Band gap
- CeNi2: 0 eV
- ZnCe6Si2S14: 1.8 eV
- CeCu2Si2: 0 eV
- CeCuAl3: 0 eV
- Ce2Te3: 1.2 eV
- CePd2In: 0 eV
- CeTmS3: 1.3 eV
- Ce2CoIn8: 0 eV
- Ce4Si3S12: 2.38 eV
- CeSi: 0 eV